Reported measurements

- Ca3MnNiO6 (R-3c, powder, for Ni): ordered moment (measured) 1.4 μB